How wide is the bandgap in Cu3ScS3? It's around 1.86 eV. The valence and conduction bands of ScCuCa0.01O2 are separated by 3.91 eV. The bandgap of Re24Sc5 is 0 eV, as it is metallic. Discandium trisulfide is a semiconductor whose bandgap is approximately 2.8 eV.